The valence and conduction bands of GeSe2 are separated by 2.5 eV. For PtGe2, the band gap is zero. MnGe is a metal ($E_g$ = 0 eV). The conduction band of Si0.046Ge0.945Sn0.009 lies approximately 0.7 eV above its valence band. Sr2ZnGe2O7 is a wide-gap material with a band gap of approximately 4.31 eV. With a band gap of 2.15 eV, Na8Eu2(Ge2S6)2 is a semiconductor. The band gap of AgGaGe2Se6 is 2.15 eV. For Ge3Bi2Te6, the band gap is 0.24 eV. UGe2 is metallic, so its band gap is 0 eV. The band gap of GeIrLa is 0 eV, as it is metallic.